| Material | E_g (eV) |
|---|---|
| LiI | 6.1 |
| Li0.8Zn0.2Ge1.8Ga0.2N3 | 3.54 |
| LiH3(SeO3)2 | 4.9 |
| Li3GaP2 | 2.18 |
| Li2BaSnSe4 | 2.18 |
| LiGaS2 | 4.15 |
| LiZnPS4 | 3.38 |
| Li5AlSe4 | 3.65 |
| Li2B4O7 | 10.1 |
| LiLa3SnS7 | 2.4 |